| Compound | Bandgap (eV) |
|---|---|
| LiMgVO4 | 3.43 |
| Cu3LiSn2O6 | 2.2 |